Band-gap energy
- Cu1.92Zn0.98Ge0.18Si0.85Se4: 1.95 eV
- Cu3Pt: 0 eV
- NdCuTeO: 2.26 eV
- Cu2SrGeS4: 2.8 eV
- EuCu5: 0 eV
- Cu0.675Ga0.62Ge0.365S2: 2.24 eV
- Ca2Cu6P5: 0 eV
- CsCe2CuSe4: 1.55 eV
- Rb2CuCl2Br2: 1.88 eV
- ScCuCa0.01O2: 3.91 eV